Laboratory data

When Sr3Al2O6 (Pa-3, powder, at 589 nm) is measured, the refractive index is 1.728.

When Bi12TiO20 (I23) is measured, the refractive index is 2.56.

Researchers measured YPO4 (I41/amd, at 589 nm, in the basal plane) and found that its refractive index is 1.72.

When ZnS (F-43m, polycrystal, at 2000 nm, 295 K) is measured, the refractive index is 2.2645.

When Li3PO4 (Pnma, powder, at 589 nm, greatest principal value) is measured, the refractive index is 1.56.

Researchers measured KFeSi3O8 (P-1, at 589 nm, middle principal value) and found that its refractive index is 1.596.

When CaF2 (Fm-3m, at 193.39 nm, fluorite, 293.15 K) is measured, the refractive index is 1.5019.

When BAs (F-43m, at 657 nm) is measured, the refractive index is 3.29.

Researchers measured Na3TiF6 (P21/c, powder, at 589 nm, least principal value) and found that its refractive index is 1.382.

When K2SO4 (Pnma, powder, at 589 nm, middle principal value) is measured, the refractive index is 1.495.

When BaCl2O2H4 (P21/c, powder, at 589 nm, greatest principal value) is measured, the refractive index is 1.658.

Researchers measured KHCO3 (P21/c, at 589 nm, middle principal value) and found that its refractive index is 1.482.

Researchers measured ZnS (F-43m, polycrystal, at 10500 nm, 295 K) and found that its refractive index is 2.1934.

Researchers measured N4H4 (Pmna, powder, at 589 nm, middle principal value) and found that its refractive index is 1.606.

When NH4ReO4 (I41/a, powder, at 589 nm, along c) is measured, the refractive index is 1.679.

When Sr2SiO4 (P21/c, at 589 nm, least principal value) is measured, the refractive index is 1.7275.